Band-gap energy
- manganese(II) chromite (MnCr2O4): 2.5 eV
- niobium dioxide (NbO2): 0.88 eV
- Li2La2Ti3O10: 3.64 eV
- PbTa4O11: 3.8 eV
- Nd2SO2: 4.28 eV
- dipraseodymium trioxide: 3.8 eV